| Material | Band-gap energy (eV) |
|---|---|
| Th2C3 | 0 |
| NiC2(SN)2 | 2.5 |
| Gd2CCl2 | 0.39 |
| BaC6 | 0 |
| Ti2SC | 0 |
| Na3C3N3O3 | 5.06 |
| Cr3C2 | 0 |
| Nb2SnC | 0 |
| C10H4N4S4 | 2.61 |
| RbC8 | 0 |